Table 7. Band gap of some solids
Material	$E_g$ (eV)
Ba1.812H2.618Br	3.1
LiH3(SeO3)2	4.9
C14H8S2	3.25
Mn3As2H26S8N10	2.46